{"formula": "C11H10N2O3S (Cm, 293 K)", "source": "lab-measured", "unit cell": "10.10 Å³ per atom"}
{"formula": "ScInAg2 (Fm-3m)", "source": "lab-measured", "unit cell": "a = 6.72 Å"}
{"formula": "CH7O4N7 (Pc, 293 K)", "source": "lab-measured", "unit cell": "9.59 Å³ per atom"}
{"formula": "SrPdGe3 (I4mm, powder)", "source": "lab-measured", "unit cell": "c = 10.286 Å"}
{"formula": "K2Pb(OH)6 (R-3)", "source": "lab-measured", "unit cell": "a = 6.625 Å, c = 12.998 Å"}
{"formula": "CuSbS2 (Pnma, powder, orthorhombic chalcostibite)", "source": "lab-measured", "unit cell": "a = 6.021 Å, b = 3.802 Å, c = 14.501 Å"}
{"formula": "Cd(HO)2 (Cm)", "source": "lab-measured", "unit cell": "c = 3.404 Å"}
{"formula": "Bi2MoO6 (Pca21)", "source": "lab-measured", "unit cell": "a = 5.487 Å, b = 16.226 Å, c = 5.506 Å, 13.62 Å³ per atom"}